Laboratory data

According to lab measurements, GeTe (R3m, powder, 298 K) has a formation enthalpy of -49.5 kJ/mol.

In the laboratory, FeS (P-62c, 298 K) shows a formation enthalpy of -100 kJ/mol.